Gap
- Ti0.997V0.003O2: 3.16 eV
- ScVO₄: 3.49 eV
- LiVCuO₄: 2.15 eV
- PbVO₃Cl: 2.25 eV
- Ti0.9375V0.0625O2: 2.91 eV
- LaVO₃: 1.1 eV